Values from experiment

[measured] SiO2 (C2/c): elastic constant C15 = -36 GPa